| Material | Band gap (eV) |
|---|---|
| GeNb₂ | 0 |
| sodium niobium oxide | 3.4 |
| La₃NbO₇ | 3.9 |
| niobium diboride (NbB₂) | 0 |
| potassium calcium niobate (KCa₂Nb₃O₁₀) | 3.5 |
| Nd₂SO₂ | 4.28 |
| Nd₄(GeS₄)₃ | 2.62 |
| NdCoAsO | 0 |
| NdCuTeO | 2.26 |
| NdOs₄Sb₁₂ | 0 |